Laboratory data

Experiments find that HfH14C6N2O2F4 (C2/c, 100 K) has a unit cell of 9.7 Å³ per atom.
Experiments find that La6Mo8O33 (P21) has a unit cell of 14.5 Å³ per atom.
Experiments find that Mg5Pd2 (P63/mmc) has a unit cell of a = 8.64 Å, c = 8.16 Å, 18.9 Å³ per atom.
Experiments find that V2Cd2O7 (C2/m) has a unit cell of a = 7.09 Å, b = 9.09 Å, c = 4.96 Å.
Experiment gives Al2O3 (R-3c) a unit cell of a = 4.76 Å, c = 12.99 Å, 8.5 Å³ per atom.
Experiment gives La4Pb3 (I-43d) a unit cell of a = 9.82 Å, 33.8 Å³ per atom.
Experiments find that Cs2Ni(PS3)2 (P21/c) has a unit cell of a = 5.96 Å.
Experiments find that Dy2O3 (I213) has a unit cell of a = 10.63 Å, 15.0 Å³ per atom.